Li0.031Ni0.969O possesses a band gap of approximately 3.84 eV. Lithium fluoride has a 13.7 eV band gap. The band gap of Li₂MnSn₃S₈ is 1.28 eV. Li0.062Ni0.938O exhibits a band gap of around 3.89 eV. LaIrP is metallic, so its band gap is 0 eV. It takes around 2.53 eV to lift an electron across the band gap of LaFS0.81Se0.19. For LaSi₅, the band gap is zero. The conduction band of LaN₅Si₃ lies 4.5 eV above its valence band. LaS0.813Se0.187F (Eg = 2.53 eV) is a semiconductor. LaPt₂ is a metallic conductor, and has no band gap.